Laboratory data

When Na2B2S5 (Pnma) is measured, the unit cell is a = 12.54 Å, b = 7.44 Å, c = 8.27 Å, 21.4 Å³ per atom.

When LiH5C2O2 (Pbca, 295 K) is measured, the unit cell is a = 5.03 Å, b = 8.04 Å, c = 16.03 Å, 8.1 Å³ per atom.

Researchers measured BaMnSnSe4 (Fdd2, 298 K) and found that its unit cell is a = 22.31 Å, b = 22.71 Å, c = 13.45 Å, 30.4 Å³ per atom.

Researchers measured Y0.9Er0.1Fe2 (Fd-3m, 295 K) and found that its unit cell is a = 7.35 Å.